Reported measurements

- TbBS3 (Pna21, 298 K): unit cell (experimental) a = 7.205 Å, b = 6.078 Å, c = 8.719 Å, 19.09 Å³ per atom
- ScNiSi (Pnma, powder): unit cell (experimental) a = 6.392 Å
- Zr0.9847Ti0.0153O2 (P21/c): unit cell (experimental) a = 5.146 Å, b = 5.2 Å, c = 5.318 Å
- Rb2AsH5O6 (P21/c, 100 K): unit cell (experimental) 12.97 Å³ per atom
- CsMnPO3F3 (C2221, 293 K): unit cell (experimental) a = 9.699 Å, b = 11.735 Å, c = 10.018 Å, 15.84 Å³ per atom
- LiAg3O2 (Ibam): unit cell (experimental) a = 5.974 Å, b = 9.945 Å, c = 5.694 Å, 14.10 Å³ per atom
- Li6YbB3O9 (P21/c): unit cell (experimental) 9.71 Å³ per atom
- AuS3O9F3 (P21/c): unit cell (experimental) 15.06 Å³ per atom